- PrRhC2 (Amm2, fitted above 50 K, from the magnetic susceptibility, on a polycrystal): Curie-Weiss temperature (measured) -18 K